Experimental results

| formula | unit cell, lab-measured |
|---|---|
| Sb2O3 (Pccn) | a = 4.91 Å, b = 12.46 Å, c = 5.41 Å, 16.6 Å³ per atom |
| EuF3 (Pnma, 293 K) | a = 6.62 Å, b = 7.02 Å, c = 4.4 Å |
| ScH3NCl3 (P-1) | 17.1 Å³ per atom |
| Ta9Co2S6 (P-62m) | a = 10.24 Å, c = 6.57 Å, 17.6 Å³ per atom |
| SiO2 (C2/c, powder, 298 K) | c = 8.74 Å |
| Cu7PS6 (P213, powder, 293 K) | a = 9.67 Å |
| La2.391Ca0.609Te4 (I-43d, cubic Th3P4 type) | a = 9.63 Å |
| SiH2CCl2 (P-1, 293 K) | 17.4 Å³ per atom |
| Na2B4H20O17 (C2/c) | 8.6 Å³ per atom |
| La21Fe8Bi7C12 (Fm-3m, 293 K) | a = 16.49 Å, 23.3 Å³ per atom |
| K2PtCl4 (P4/mmm) | a = 7.02 Å, c = 4.15 Å, 29.2 Å³ per atom |
| C2H2ON2 (P21/m, 293 K) | 10.8 Å³ per atom |
| InPO4 (Cmcm, powder) | a = 5.32 Å, b = 8.01 Å, c = 6.8 Å |
| In1.942Sn0.058O3.01 (Ia-3) | a = 10.13 Å |
| C3H5ON (P-1) | 8.4 Å³ per atom |
| UNi2Al3 (P6/mmm, powder, 295 K) | a = 5.22 Å, c = 4.02 Å |